| compound | heat capacity [J/(mol K)], experimental |
|---|---|
| PbSO4 (Pnma, 298.15 K) | 103 |
| Fe3O4 (Fd-3m, 298.15 K) | 150.9 |
| Pd (Fm-3m, 298.15 K) | 26 |
| Ca (Fm-3m, 298.15 K) | 25.9 |
| FeF2 (P42/mnm, 298.15 K) | 68.1 |
| NaReO4 (I41/a, 298.15 K) | 119 |
| Mn (I-43m, 298.15 K) | 26.23 |
| S (Fddd, 298.15 K) | 22.7 |
| Pb (Fm-3m, 298.15 K) | 26.4 |
| Sr5Nb4O15 (P-3c1, 298 K) | 478.6 |
| FeWO4 (P2/c, 298.15 K) | 115 |
| C4H8N2O3 (P21, 296.5 K) | 160 |
| Tl (P63/mmc, 298.15 K) | 26.3 |
| Cd (P63/mmc, 298.15 K) | 25.98 |
| C4H9NO3 (P212121, powder, 298.15 K) | 156.5 |
| CsHF2 (I4/mcm, 298.15 K) | 87.28 |
| GdCl3 (P63/m, 298 K) | 97.8 |
| BaZrO3 (Pm-3m, polycrystal, 298.15 K) | 107 |
| CaCo1.86As2 (I4/mmm, collapsed-tetragonal ThCr2Si2-type, 295 K) | 119 |
| Y2Cu2O5 (Pna21, powder, 298.15 K) | 184.3 |
| Ga (Cmce, 298.15 K) | 26.1 |
| CuO (C2/c, 298.15 K) | 42.3 |
| LaPO4 (P21/c, 298 K) | 101.3 |
| ZrSiO4 (I41/amd, 298.15 K) | 98.7 |
| HgS (P3221, at 298 K) | 48.4 |
| CaH4SO6 (C2/c, 298.15 K) | 186.2 |
| SrO (Fm-3m, 300 K) | 45.4 |
| SrMoO4 (I41/a, 298.15 K) | 116.7 |
| CrF2 (P21/c, 298.15 K) | 64.77 |
| BaSiO3 (P212121, 298 K) | 90 |
| AlH3 (R-3c, 298.15 K) | 41.16 |
| AgSbTe2 (Fm-3m, ceramic, disordered rock salt, 295 K) | 105 |